Experiments find that Mn2VAl (Fm-3m, at 5 K, by magnetisation measurements) has a net moment of 1.9 μB per formula unit.
Experiment gives MnSbPd2 (Fm-3m) a net moment of 4.4 μB per formula unit.
Experiments find that CoPt (P4/mmm) has a net moment of 2.4 μB per formula unit.
Experiments find that Fe3P (I-4, extrapolated to 0 K, from the saturation magnetisation, on bulk and powder samples) has a net moment of 5.5 μB per formula unit.
Experiment gives PrAlGe (I41md, along c, at a low temperature, from the magnetisation, on a single crystal) a net moment of 2.3 μB per formula unit.
Experiments find that AlNi3 (Pm-3m, at a low temperature) has a net moment of 0.23 μB per formula unit.
Experiments find that EuCu5 (P6/mmm, along c, at 2 K, by magnetisation measurements, on a single crystal) has a net moment of 7 μB per formula unit.